Measured properties

## Fe0.4Ni0.6O (Fm-3m, film, UV-vis transmittance)
Measured results
smallest direct gap: 3.1 eV

## (CH3NH3)3Bi2I9 (P63/mmc, continuum onset, 295 K)
Measured results
smallest direct gap: 2.8 eV

## Bi2Te2.19Se0.81 (R-3m, infrared ellipsometry, 10 K)
Measured results
smallest direct gap: 0.3 eV

## MnTe (P63mc, film, UV-Vis absorption)
Measured results
smallest direct gap: 2.7 eV